LaBiFe2O6 possesses a band gap of approximately 2.17 eV.

BaFe2Al9 is a metal, with no band gap.

AlFe is a metal, with no band gap.

What is the band gap of FeTa3S6? It has none, as it is a metal.